| composition | unit cell, lab-measured |
|---|---|
| CsCl (Fm-3m) | a = 7.02 Å, 43.24 Å³ per atom |
| H6C3N4O3 (C2/c) | 8.67 Å³ per atom |
| CuBi2O4 (P4/ncc, 30 K) | a = 8.499 Å, c = 5.798 Å, 14.96 Å³ per atom |
| BaSiF6 (R-3m) | a = 7.189 Å, c = 7.015 Å, 13.08 Å³ per atom |
| FeB (Pnma, polycrystal) | c = 4.038 Å |
| Co0.5Fe0.5Sb2O4F0.49 (P42/mbc, schafarzikite-type, fluorine in channels, 300 K) | a = 8.427 Å, c = 5.95 Å |
| C8H9NOS (P-1, 223 K) | 10.35 Å³ per atom |
| Li3GaN2 (Ia-3) | a = 9.594 Å, 9.20 Å³ per atom |
| Bi3Ni (Pnma, powder, orthorhombic, Pnma setting, 300 K) | a = 8.878 Å, b = 4.102 Å, c = 11.479 Å |
| ZnCu3H6Cl2O6 (R-3m, 130 K) | a = 6.834 Å, c = 14.032 Å, 10.51 Å³ per atom |
| C5H5AuClNO (P-1, 150 K) | a = 8.765 Å, b = 9.348 Å, c = 9.515 Å |
| C10H22Cl2CuN2 (C2, 300 K) | 8.95 Å³ per atom |